Measured properties

composition & method & thermal conductivity [W/(m K)] \\
\hline
Al2SiO5 (Pnnm, polycrystal, 303 K) & experiment & 6.57 \\
AgBi3S5 (C2/m, polycrystal, subtracted, 300 K) & experiment & 0.5 \\
CaCO3 (R-3c, in the basal plane, 303 K) & experiment & 3.16 \\
Yb3Ga5O12 (Ia-3d, 300 K) & experiment & 6.5 \\
PbS (Fm-3m, 300 K) & experiment & 2.48 \\
Pb0.9Sn0.1Te0.7Se0.3 (Fm-3m, subtracted, 295 K) & experiment & 0.73 \\
WS2 (P63/mmc, along c, 295 K) & experiment & 2.9 \\
Bi2SeS2 (Pnma, polycrystal, 98% dense, subtracted, 295 K) & experiment & 0.72 \\